Holmium orthochromite (HoCrO3) (E_g = 3.29 eV) is a wide-gap material. For HoMo6S8, the band gap is zero.